Ba2In2Si3O10S (Eg = 4.64 eV) is a wide-gap material. For LiGaSiS4, the forbidden gap is around 4.11 eV. IrSiY is metallic, so its forbidden gap is 0 eV. Silicon phosphide possesses a forbidden gap of 1.71 eV. For trivanadium silicide (V3Si), the forbidden gap is zero. AgYSiS4 possesses a forbidden gap of 3.18 eV.